Some typical values of the band gap are 0.38 eV for NbS3 (P21/m), 2.4 eV for KAgTeS3, 2.5 eV for CdDy2S4, 2.17 eV for K2Cu2ThS4, 1.3 eV for CeYbS3, 5.5 eV for BeS, 1.23 eV for KBiS2 (alloy), 3.9 eV for ZnBaOS, 1.1 eV for BiS2 and 2.0 eV for LaS3Y.